Values from experiment

According to lab measurements, MnSi (P213, cubic B20, 34 K) has an elastic constant C11 of 320.4 GPa. According to lab measurements, ZnFe2O4 (Fd-3m) has an elastic constant C11 of 250.5 GPa. According to lab measurements, Ca0.9988Sr0.0012CO3 (Pnma) has an elastic constant C11 of 101.4 GPa. In the laboratory, AlGa2As3 (F-43m) shows an elastic constant C11 of 118.9 GPa. In the laboratory, C (Fd-3m, diamond) shows an elastic constant C11 of 1078 GPa. In the laboratory, CeB6 (Pm-3m) shows an elastic constant C11 of 473 GPa. In the laboratory, SF6 (Im-3m, 221 K) shows an elastic constant C11 of 3.41 GPa. According to lab measurements, RbCdF3 (Pm-3m) has an elastic constant C11 of 109.6 GPa. In the laboratory, Pb (Fm-3m, at room temperature, on a single crystal) shows an elastic constant C11 of 49.5 GPa. In the laboratory, Mg (P63/mmc) shows an elastic constant C11 of 59.7 GPa. In the laboratory, BaO (Fm-3m) shows an elastic constant C11 of 126.1 GPa. In the laboratory, CeRu4Sb12 (Im-3, filled skutterudite, 4.2 K) shows an elastic constant C11 of 155 GPa. In the laboratory, In4Se3 (Pnnm) shows an elastic constant C11 of 66.5 GPa. According to lab measurements, Fe2NiO4 (Fd-3m) has an elastic constant C11 of 273.1 GPa. In the laboratory, YNi2B2C (I4/mmm, 300 K) shows an elastic constant C11 of 294 GPa. According to lab measurements, Fe0.667Ni0.333 (Fm-3m) has an elastic constant C11 of 133.3 GPa. According to lab measurements, CeB6 (Pm-3m) has an elastic constant C11 of 472 GPa. According to lab measurements, Ni3Ge (Pm-3m) has an elastic constant C11 of 263 GPa. According to lab measurements, Sc (P63/mmc, 300 K) has an elastic constant C11 of 98.6 GPa.